Some typical values of the bandgap are 1.89 eV for Ga0.85In0.15Se, 2.03 eV for GaP0.5As0.5, 2.29 eV for CuGaS1.5Se0.5, 0 eV for HfV₂Ga₄, 0.68 eV for GaAs0.25Sb0.75 and 1.32 eV for silver gallium ditelluride (AgGaTe₂).